{"formula": "LiLa2RuO6 (P21/c, powder, (P21/n setting): Linear compressibility of the c axis (P21/n setting) of La2LiRuO6 under hydrostatic pressure, not biaxial strain: -(1/c)(dc/dP), positive meaning the axis shortens as pressure rises", "source": "experimental", "value [10^-3 GPa^-1]": 3.98}
{"formula": "CoPdO2 (R-3m, along c, 300 K): Linear compressibility of the stacking c axis (hexagonal axes), -(1/c)(dc/dP), approximate average from ambient pressure to 9.9 GPa at room temperature; positive means c shrinks under hydrostatic pressure", "source": "experimental", "value [10^-3 GPa^-1]": 0.9}